CuIn0.88Ga0.12Se2 and lutetium gallium garnet have band gaps of 1.02 and 5.53 eV, respectively.

Copper gallium sulfide possesses a band gap of approximately 2.43 eV.

Ga2Mo2C is a metallic conductor, and has no band gap.

Gd3Sc2Ga3O12 has a wider band gap (6.4 eV) than Ga2O3 (β) (4.85 eV).

How wide is the band gap in Ga0.999Eu0.001N? It's around 3.39 eV.

Cu0.735Ga0.71Ge0.285S2 (E_g = 2.11 eV) is a semiconductor.

Another example is ZnGa6Pb5S15, with a band gap of 2.32 eV.

What is the band gap of silver gallium disulfide (AgGaS2)? It is 2.7 eV.